| Crystal | Band gap (eV) |
|---|---|
| HgCr2Se4 | 0.84 |
| NiCr2O4 | 1.8 |
| CrBr3 | 1.48 |
| Cr2B | 0 |
| DyCrO3 | 3.28 |
| CuCrO2 | 3.2 |
| Cr2GeC | 0 |
| YCrB4 | 0.2 |
| CrSbS3 | 0.9 |
| Cr2S3 | 0.9 |